Bandgap
- Mg3Pb3TeP2O14: 4.96 eV
- EuMn2P2: 0.68 eV